GdSF possesses a band gap of 2.53 eV.

With a band gap of approximately 11.0 eV, AlF₃ is an insulator.